NiTa3S6 is a metal (Eg = 0 eV).

Strontium sulphide (SrS) is a wide-gap material whose bandgap is about 4.1 eV.

Sr3Ti2O5F4 exhibits a bandgap of 3.51 eV.

The valence and conduction bands of strontium iron niobate are separated by 2.06 eV.

Another example is distrontium titanate (Sr2TiO4), with a bandgap of around 3.52 eV.

SrIrO3 has a bandgap of 0 eV. It is a metal.

Strontium nickel tungstate (Sr2NiWO6) is a wide-gap material. Its bandgap is 3.17 eV.

What is the bandgap of Bi3Sr? It has none, as it is a metal.

SrCdGeSe4 and LiSAF have bandgaps of 1.9 and 10.4 eV, respectively.